| Material | Eg (eV) |
|---|---|
| CsHgGdSe3 | 2.54 |
| CsZnAgS2 | 2.12 |